| Crystal | $E_g$ (eV) |
|---|---|
| EuCuAs | 0 |
| cesium tribromocuprate(II) (CsCuBr3) | 1.8 |
| Rb2Gd4Cu4S9 | 1.94 |
| cuprous ferrite (CuFeO2) | 1.5 |
| Cu2GeS1.2Se1.8 | 1.26 |
| samarium copper oxide (Sm2CuO4) | 1.2 |